The accepted value for the band gap of Si4Al2O2N6 is 6.2 eV.

YAl3(BO3)4 is characterized by a band gap of around 7.5 eV.

The band gap of CeCu3Al2 is 0 eV, as it is metallic.

The valence and conduction bands of NiAl2O4 are separated by about 3.34 eV.

Ce3Al11 is a metallic conductor, and has no band gap.

The band gap in Li5AlSe4 amounts to around 3.65 eV.